YbC6 is a metal, with no forbidden gap. YbAgCu4 is a metal, with no forbidden gap. NaYbSe2 has a 1.9 eV forbidden gap. With a forbidden gap of about 3.79 eV, YbVO4 is a wide-gap material.